BaSrZnWO6
Band gap: 3.5 eV

ZnSc2S4
Band gap: 2.1 eV

Cd0.9716Zn0.0284Te
Band gap: 1.53 eV

ZnCd4Te5
Band gap: 1.64 eV

ZnS
Band gap: 3.67 eV

LiZnPS4
Band gap: 3.38 eV

Cu1.96Zn0.99Ge0.28Si0.74Se4
Band gap: 1.86 eV

ZnS0.7O0.3
Band gap: 3.1 eV

BaLa2ZnO5
Band gap: 4.7 eV

SrZn2P2
Band gap: 1.7 eV